formula & method & value [kJ/mol] \\
\hline
Se (P21/c, 0 K): Gibbs energy change at 0 K (there equal to the enthalpy change) on going from monoclinic Se8 (P21/c) to trigonal Se (P3121 or P3221), per mole of Se atoms; trigonal minus monoclinic, so negative means trigonal is more stable & experiment & -2.1 \\
AlPO4 (P3121, 298 K): Enthalpy of cristobalite-form AlPO4 (C2221 at room temperature) minus that of berlinite (P3121) at 298 K, per mole of AlPO4; positive means the cristobalite form is less stable (uncertainty 1.2 kJ/mol) & experiment & 6.1 \\
LaNbO4 (C2/c, powder, 298 K): Enthalpy of formation from the binary oxides (La2O3, Nb2O5, Sb2O5) at 25 °C per mole of monoclinic LaNb1-xSbxO4, mean over x = 0.05 to 0.25, which agree within error (negative is exothermic; ±0.8) & experiment & -132 \\
Bi2Te3 (R-3m, polycrystal, 298 K): Heat released (-ΔHmix, positive is exothermic) on forming Bi2Te1.8Se1.2 from 0.6 Bi2Te3 + 0.4 Bi2Se3 at 298 K, per mole of formula units; uncertainty ±1.2 & experiment & 0.9 \\